SrNi2As2 is metallic, so its gap is 0 eV. For YbNi4As2, the gap is zero. NaAsS2 is characterized by a gap of about 2.23 eV. AsPd5 is a metal, with no gap.